Nb3O7F exhibits a band gap of 3.39 eV. It takes around 2.85 eV to lift an electron across the band gap of Bi2O3 (α). FeNb2O6 is a semiconductor with a band gap of around 2.08 eV. Ca2Sb2O7 is known to have a band gap of 4.02 eV. Mg0.27Zn0.73O exhibits a band gap of approximately 3.92 eV. The conduction band of Rb1.56Ni0.78Ti7.22O16 lies approximately 2.45 eV above its valence band.